Measured properties

## Mo (Im-3m, polycrystal, 295 K)
Measured results
nanoindentation hardness: 2.9 GPa

## HfTaC1.88 (Fm-3m, 95.7% dense)
Measured results
nanoindentation hardness: 22 GPa

## YMnO3 (P63cm)
Measured results
nanoindentation hardness: 11 GPa

## SiO2 (P3221, (0001) face, load 0.008 N, 296 K)
Measured results
nanoindentation hardness: 15 GPa

## Ti0.93Nb0.07C (Fm-3m, load 0.006 N)
Measured results
nanoindentation hardness: 31 GPa

## TaC (Fm-3m, polycrystal, 98.3% dense)
Measured results
nanoindentation hardness: 13 GPa

## ZnO (P63mc, (001) face)
Measured results
nanoindentation hardness: 4.8 GPa